formula	elastic constant C12 (measured) [GPa]
Cd (P63/mmc, 300 K)	39.5